Table 4. Band gap of some solids
Material	Eg (eV)
Ni21Zr8	0
ZrNi2Ga	0
Yb2Ni12P7	0
ThNiAsN	0
BiNi	0
CsNiCl3	3.51
CeNi2	0
InNi3	0
YbNiSn	0
NiAl2O4	3.34